C₂₀H₆F₁₂N₂S₂ exhibits a forbidden gap of around 2.91 eV.

Zn0.76Ga0.24N0.24O0.76 is known to have a forbidden gap of around 2.83 eV.

Magnesium molybdate (MgMoO₄) is a wide-gap material whose forbidden gap is 4.97 eV.

Silver orthomolybdate has a 3.38 eV forbidden gap.

Mo₃Al₂C is metallic, so its forbidden gap is 0 eV.

Sr₂ZnMoO₆ exhibits a forbidden gap of 2.7 eV.

Lead oxymolybdate (Pb₂MoO₅) is a wide-gap material with a forbidden gap of 4.25 eV.

Molybdenum(IV) telluride is a semiconductor whose forbidden gap is about 1.0 eV.

NaEr(MoO₄)₂ (E_g = 3.69 eV) is a wide-gap material.

Mo₃C₂ is metallic, so its forbidden gap is 0 eV.